LiGaSiS₄ has a wider band gap (4.11 eV) than lithium indium ditelluride (1.5 eV). K₃Li₂Nb₅O₁₅'s band gap is approximately 3.2 eV. The band gap of LiVCuO₄ is approximately 2.15 eV. The conduction band of lithium gallium nitride lies about 4.15 eV above its valence band. For lithium metavanadate, the band gap is 3.1 eV. What is the band gap of Li₂SrSnS₄? It is 3.1 eV. Li0.6Ag0.4GaS2 is known to have a band gap of 3.4 eV. LiEuPSe₄ (Eg = 2.0 eV) is a semiconductor. How wide is the band gap in LiLaMgWO₆? It's 3.7 eV.